{"formula": "InP (F-43m, 298.15 K)", "source": "measured", "heat capacity [J/(mol K)]": 45.4}
{"formula": "PtTe2 (P-3m1, 298.15 K)", "source": "measured", "heat capacity [J/(mol K)]": 75.12}